Reported measurements

- Fe2B (I4/mcm): Low-temperature spontaneous magnetization of Fe2B in its ferromagnetic ground state (Fe spins parallel), per Fe atom: value (experimental) 1.9 muB per Fe atom
- VSe2 (P-3m1): Magnetic moment per Fe atom in 1T-V1-xFexSe2 with Fe replacing half the V (x = 1/2); a paramagnetic moment of low-spin Fe, with no ferromagnetic order: value (experimental) 0.7 muB per Fe atom
- VSe2 (P-3m1): Magnetic moment per Fe atom in 1T-V1-xFexSe2 with Fe replacing one V in three (x = 1/3); a paramagnetic moment of low-spin Fe, not an ordered one: value (experimental) 0.6 muB per Fe atom